NaSnP
Energy gap: 0.95 eV

Na₆Cd₇S₁₀
Energy gap: 2.62 eV

NaSb
Energy gap: 0.82 eV

Na₂FeH₄C₅(N₂O)₃
Energy gap: 2.45 eV

Na₃C₃N₃O₃
Energy gap: 5.06 eV

caesium sodium bismuth chloride (Cs₂NaBiCl₆)
Energy gap: 3.42 eV